The conduction band of BaHgSe2 lies 1.56 eV above its valence band. Another example is PbTe0.6Se0.35S0.05, with a band gap of approximately 0.31 eV.